The conduction band of CuIn0.88Ga0.12Se2 lies about 1.02 eV above its valence band.

For YIn3, the energy gap is zero.

Another example is indium monoantimonide (InSb), with an energy gap of around 0.17 eV.

SmInO3's energy gap is around 4.12 eV.